The conduction band of Ti0.9688V0.0312O2 lies 3.22 eV above its valence band.

The gap in BaV2SeO8 amounts to around 2.13 eV.

Consider BiMnVO5, which has a gap of approximately 1.8 eV.

For Ga1.4In0.6O3, Eg = 3.98 eV.

The gap in H2O amounts to around 7.4 eV.

The valence and conduction bands of DyCrO3 are separated by around 3.28 eV.

The conduction band of Y2Ti2O5S2 lies around 1.9 eV above its valence band.

Y3Sc2Al3O12 possesses a gap of around 6.0 eV.

LaNiPO has no gap: it is a metal.

La2TiZnO6 is a wide-gap material with a gap of 3.9 eV.